Table 9. Band gap of some solids
Material	$E_g$ (eV)
ThO2	5.75
Ti0.995Cu0.005O2	3.17